The gap is 0.2 eV for PbBi4Te7, 0.32 eV for PbBi2Se4, 1.7 eV for PbO2, 3.08 eV for PbGa4S7, 0 eV for UPb3 and 0.58 eV for KPbBiSe3.